Measurements on Th2ONAs (P-3m1) yield a unit cell of a = 4.041 Å, c = 6.979 Å.
Measurements on CrAs0.40Sb0.60 (P63/mmc) yield a unit cell of a = 3.84 Å, c = 5.723 Å.